Laboratory data

## LaMg2NiH7 (P21/c)
Experimental results
unit cell: 9.78 Å³ per atom

## CsZr6BI14 (Cmce)
Experimental results
unit cell: a = 15.939 Å, b = 14.263 Å, c = 12.974 Å, 33.52 Å³ per atom

## Cs2SnAs2Se9 (P21, 296 K)
Experimental results
unit cell: 31.02 Å³ per atom

## K3Na2SnAs3 (Cmce)
Experimental results
unit cell: a = 20.435 Å, b = 6.82 Å, c = 15.351 Å, 29.71 Å³ per atom

## Ba2K2Te2O9 (P63/mmc, 6H-BaTiO3-type triple perovskite, 298 K)
Experimental results
unit cell: a = 6.047 Å, c = 16.479 Å

## C6H7O3F (P212121, 150 K)
Experimental results
unit cell: a = 6.271 Å, b = 7.681 Å, c = 12.2 Å, 8.64 Å³ per atom

## CrCuS2 (R3m, 4 K)
Experimental results
unit cell: a = 3.473 Å, c = 18.616 Å, 16.20 Å³ per atom

## LaHTe (P-6m2)
Experimental results
unit cell: c = 4.391 Å

## SrPbF6 (P42/mmc)
Experimental results
unit cell: a = 5.21 Å, c = 8.96 Å, 15.20 Å³ per atom

## K2Cr2O7 (P-1)
Experimental results
unit cell: 16.42 Å³ per atom

## BaCo4Sb10Sn2 (Im-3, filled skutterudite, 300 K)
Experimental results
unit cell: a = 9.148 Å

## MnV2O4 (Fd-3m, powder)
Experimental results
unit cell: a = 8.521 Å

## LuNiSn4 (C2/m, 293.15 K)
Experimental results
unit cell: a = 8.715 Å, b = 8.778 Å, c = 14.044 Å

## H6C5N2 (I-4, 123 K)
Experimental results
unit cell: a = 13.725 Å, c = 10.859 Å, 9.83 Å³ per atom

## Rb5Zr4F21 (P21)
Experimental results
unit cell: 16.77 Å³ per atom

## PrZnSbO (P4/nmm, powder, 293 K)
Experimental results
unit cell: a = 4.188 Å